Ba₂Mo₁₅Se₁₉ has no band gap: it is a metal. MnB is a metal, with no band gap. MnCr₂O₄ exhibits a band gap of approximately 2.5 eV. What is the band gap of Mn₃Pt? It has none, as it is a metal. MnF₂ has a band gap of about 9.0 eV. What is the band gap of MnU₆? It has none, as it is a metal.